It takes around 4.75 eV to lift an electron across the forbidden gap of Sr₅Ta₄O₁₅.

The forbidden gap in gallium orthotantalate (GaTaO₄) amounts to about 4.61 eV.

PtTa is a metal (E_g = 0 eV).

For RuSiTa, the forbidden gap is zero.

Ta₃Au is a metal (E_g = 0 eV).

What is the forbidden gap of Ba₃Ta₂Se₉? It is approximately 1.6 eV.